Rb2ZrCl4Br2
Bandgap: 3.78 eV

SiZr3
Bandgap: 0 eV